- MnWO4 (P2/c): bulk modulus (measured) 131 GPa
- MgCO3 (R-3c): bulk modulus (measured) 114 GPa
- LaMn0.4Ga0.6O3 (Pnma, orthorhombic perovskite Pbnm O, 300 K): bulk modulus (measured) 188 GPa
- TiPO4 (Cmcm): bulk modulus (measured) 72 GPa
- KAlSiO4 (P31c, by x-ray diffraction under pressure, on a single crystal): bulk modulus (measured) 59.7 GPa
- AgSbTe2 (Fm-3m, powder, rocksalt (B1), disordered Ag/Sb, 300 K): bulk modulus (measured) 45 GPa
- CaTiO3 (Pnma): bulk modulus (measured) 171 GPa
- B3Os2 (P63/mmc, powder): bulk modulus (measured) 397 GPa
- CaMg2Bi2 (P-3m1): bulk modulus (measured) 36 GPa
- Zn (P63/mmc, 295 K): bulk modulus (measured) 68.3 GPa
- MnRhP (P-62m): bulk modulus (measured) 213.5 GPa
- YB4 (P4/mbm, powder): bulk modulus (measured) 185 GPa
- SrTe (Fm-3m, powder): bulk modulus (measured) 39.5 GPa
- NaSi (C2/c, powder): bulk modulus (measured) 24 GPa
- ZnCr2O4 (Fd-3m, spinel): bulk modulus (measured) 183.1 GPa
- LiFePO4 (Pnma, powder, olivine): bulk modulus (measured) 91.5 GPa
- Mg0.8Fe0.2O (Fm-3m, cubic B1 (rocksalt), high-spin, 300 K): bulk modulus (measured) 158 GPa
- CrCuO2 (R-3m, powder): bulk modulus (measured) 156.7 GPa
- ZrSiO4 (I41/amd, zircon, 293 K): bulk modulus (measured) 233.3 GPa
- K0.997Na0.003AlSiO4 (P31c): bulk modulus (measured) 59.7 GPa
- CoAs (Pnma, MnP-type orthorhombic): bulk modulus (measured) 123 GPa
- MoNbV (Im-3m): bulk modulus (measured) 223.1 GPa
- SnWO4 (P213, powder): bulk modulus (measured) 22.9 GPa
- CoO (Fm-3m, powder): bulk modulus (measured) 190.5 GPa
- Na (Im-3m): bulk modulus (measured) 6.7 GPa
- Sm (R-3m): bulk modulus (measured) 37.8 GPa
- KI (Fm-3m): bulk modulus (measured) 12.2 GPa
- CeB6 (Pm-3m, simple cubic hexaboride, 300 K): bulk modulus (measured) 168 GPa
- Ce(PPd)2 (I4/mmm, powder): bulk modulus (measured) 90 GPa
- P3N5 (Imm2, powder): bulk modulus (measured) 116 GPa
- BaFeO3 (Pm-3m, powder): bulk modulus (measured) 120 GPa
- Cu3N (Pm-3m, powder): bulk modulus (measured) 114 GPa